| composition | formation enthalpy [kJ/mol], measured |
|---|---|
| FeC2O4 (P21/c, powder) | -921.2 |
| WO3 (P21/c, 298 K) | -842.5 |
| Li3AlH6 (R-3) | -298.5 |
| Ti6Ge5 (Ibam, powder, 298 K) | -771.1 |
| ZrSiO4 (I41/amd, 298 K) | -2024 |
| SnS2 (P-3m1, 298 K) | -150 |
| CsCl (Pm-3m, 298.15 K) | -443.1 |
| UAl4 (Imma, powder, 293 K) | -130.5 |
| Co2Hf (Fd-3m, 298 K) | -118.2 |
| Au2Pb (Fd-3m, at 298 K, by solution calorimetry in liquid lead) | -9.29 |
| MgNi2 (P63/mmc) | -53.09 |
| ScBr3 (R-3, 298.15 K) | -781.5 |